Table 3. Band gap of some solids
Material	Eg (eV)
CsPbBrCl2	2.88
Sb4Br2O5	3.4
Cs2TiBr6	1.8
BiOBr0.375I0.625	1.76
NiBr2	3.5
Hg3Se2Br2	2.22
TmNi2B2C	0
YbC6	0
CuSCN	3.5
Nb2GeC	0